What is the band gap of EuAu5? It has none, as it is a metal.

What is the band gap of AgTe4Au? It has none, as it is a metal.

Mn2Au has no band gap: it is a metal.

How wide is the band gap in Cs2Au2I6? It's 1.31 eV.

The band gap of CeAuSb2 is 0 eV, as it is metallic.

RbPAuSe3 is known to have a band gap of 1.95 eV.